Consider Cu2GeS1.8Se1.2, which has a bandgap of 1.43 eV.

The valence and conduction bands of Ti0.995Cu0.005O2 are separated by approximately 3.17 eV.

Eg(Rb2TiCu2S4) = 2.19 eV.

What is the bandgap of CuCo2O4? It is about 1.38 eV.

CuAlGeSe4 is a semiconductor whose bandgap is 2.25 eV.

For CuSeO3, the bandgap is 3.9 eV.